In the laboratory, InAs (F-43m) shows a spin orbit splitting of 0.38 eV.